The bandgap in SrBiClO₂ amounts to approximately 3.5 eV. Zn₂NCl is a wide-gap material with a bandgap of 3.21 eV.